Bi2Pt
Band-gap energy: 0 eV

Bi4B2O9
Band-gap energy: 3.02 eV

AgBi2
Band-gap energy: 0 eV

LaBiSSeO
Band-gap energy: 0.5 eV